For Mn3Pt, the gap is zero.

Going from MnCdTe2 to Mn0.55Zn0.45GeN2, the gap rises from 2.1 eV to 2.6 eV.

For MnU6, the gap is zero.

MnV2O6 has a 1.31 eV gap.

The gap of LaMnPO is about 1.0 eV.